Table 1. Band-gap energy of some solids
Material	E_g (eV)
BaZr0.8Sn0.2O3	4.5
BaSnS2	2.4